EuZrS3 is known to have a band gap of approximately 1.09 eV. The band gap in EuMn2P2 amounts to 0.68 eV. EuS possesses a band gap of 1.65 eV. For NaEr(MoO4)2, $E_g$ = 3.69 eV.